Band gap
- CsPbBr2.1Cl0.9: 2.47 eV
- CsTl0.84Cl3: 2.5 eV
- CsCdCeSe3: 2.4 eV
- Cs2ZnGe3Se8: 2.31 eV